PbTb2Te4 possesses a forbidden gap of around 0.49 eV. In2Te3 is a semiconductor whose forbidden gap is about 1.0 eV. CsZnHoTe3 (E_g = 2.12 eV) is a semiconductor. The forbidden gap of Ga2Te3 is 1.1 eV. The forbidden gap of MoTe2 is 1.0 eV. Al2Te3 has a wider forbidden gap (2.5 eV) than TeI (α) (1.32 eV). For Pb0.8Sn0.2Te, the forbidden gap is approximately 0.2 eV. E_g(CuInTe2) = 0.95 eV. GaSe0.7Te0.3 possesses a forbidden gap of 1.79 eV.